E_g(Ag2BaSnSe4) = 1.42 eV. For ReSeS, E_g = 1.39 eV. CuAlGeSe4 (E_g = 2.25 eV) is a semiconductor. RhSe2 is characterized by a gap of 0.6 eV. NbSe3 is metallic, so its gap is 0 eV. With a gap of 1.2 eV, CsHfCuSe3 is a semiconductor.